| Crystal | Bandgap (eV) |
|---|---|
| CeRu2Si2 | 0 |
| RuSbTe | 0.5 |
| Ru2Si3 (orthorhombic) | 1.08 |
| Mo3Ru | 0 |